How wide is the band gap in CeTmS₃? It's approximately 1.3 eV. TmV₂BiO₈ and TlHgCl₃ have band gaps of 2.61 and 2.74 eV, respectively. Tl₂SnS₃'s band gap is about 1.44 eV. For PbTl₂, the band gap is zero. It takes around 0.34 eV to lift an electron across the band gap of Tl₄PbSe₃.